| Compound | Eg (eV) |
|---|---|
| BaSn5 | 0 |
| Ba3NaN | 0 |
| barium digermanide (BaGe2) | 1.0 |
| BaCu3GaS4 | 2.2 |